Take the energy gap of H2 to be 15.0 eV.

What is the energy gap of C30H38N2O2S2? It is about 2.52 eV.

Mn2As4H32S16N8 is a semiconductor. Its energy gap is 2.31 eV.

Going from RbH3(SeO3)2 to Na2H3C3N3O4, the energy gap rises from 4.84 eV to 5.06 eV.

For AgH3C4IN, the energy gap is 2.92 eV.